Band-gap energy
- As0.19P0.81: 0.2 eV
- ZnAs2: 0.92 eV
- EuCuAs: 0 eV
- Nb3As: 0 eV
- PrZnAsO: 1.9 eV
- CaCsFe4As4: 0 eV
- K3Ta2AsS11: 2.21 eV
- YbAs: 0 eV
- Ba2As2S4.8Se0.2: 1.92 eV
- YbNi4As2: 0 eV